Some typical values of the band gap are 1.1 eV for Na3Sb, 0 eV for SbSn, 1.5 eV for Ca6As1.01Sb0.99N2, 0.5 eV for Ga0.75In0.25Sb, 0.38 eV for ScNiSb, 4.5 eV for Ca2InSbO6, 2.35 eV for BiSbYO4Cl, 2.88 eV for Cs3Sb0.48Bi1.52Cl9, 0.4 eV for Ga0.6In0.4Sb and 0.82 eV for TlSbSe2.